Q: What hole mobility has been measured for PbSe (Fm-3m, 295 K)?
A: 930 cm²/(V s).

Task: give the experimental result for Ba1.01AgSb (P63/mmc, 295 K).
Answer: hole mobility 344 cm²/(V s)

Task: give the experimental result for Ti2O3 (R-3c, Hall, 295 K).
Answer: hole mobility 5 cm²/(V s)

Task: give the experimental result for BN (P63/mmc, in the basal plane, drift, 295 K).
Answer: hole mobility 36 cm²/(V s)

Q: What hole mobility has been measured for Sb1.80In0.20Te3 (R-3m, 2.7e+19 carriers per cm³, Hall, 300 K)?
A: 83 cm²/(V s).

Task: give the experimental result for HoBiPt (F-43m, 2.6e+18 carriers per cm³, Hall, 300 K).
Answer: hole mobility 1180 cm²/(V s)

Task: give the experimental result for InTe0.99 (I4/mcm, 1.3e+19 carriers per cm³, Hall, 295 K).
Answer: hole mobility 51 cm²/(V s)

Q: What hole mobility has been measured for BaCu2S2 (Pnma, film, Hall, 295 K)?
A: 3.5 cm²/(V s).

Q: What hole mobility has been measured for SiC (F-43m, Hall, 295 K)?
A: 100 cm²/(V s).